By experiment, one obtains for NbCrN (P4/nmm) a unit cell of a = 3.037 Å, c = 7.391 Å, 11.36 Å³ per atom.